Table 5. Gap of some solids
Material	$E_g$ (eV)
BPS4	3.3
CsPbPSe4	2.08